HoMo6Se8 is metallic, so its bandgap is 0 eV.

ErMo6S8 is metallic, so its bandgap is 0 eV.

The bandgap of NbMo6S8 is 0 eV, as it is metallic.

The bandgap in NaBiMoWO8 amounts to 3.24 eV.